Bi2Te1.5S1.5
Bandgap: 0.2 eV

SiSn2S4
Bandgap: 2.0 eV

Cs2Sn2S6
Bandgap: 2.44 eV

NaCu5S3
Bandgap: 0.49 eV

CsBa2GeS4Cl
Bandgap: 3.33 eV

ZnS0.5Te0.5
Bandgap: 2.36 eV